Experimental results

Researchers measured AgCO2 (P21/c) and found that its formation enthalpy is -337 kJ/mol. When NaHg2 (P6/mmm, powder, 291 K) is measured, the formation enthalpy is -78 kJ/mol.